Researchers measured Ni2P2O7 (P21/c) and found that its unit cell is 10.71 Å³ per atom.
When C8H7BrO2Ru (P-1, 150 K) is measured, the unit cell is a = 6.108 Å, b = 6.854 Å, c = 11.658 Å.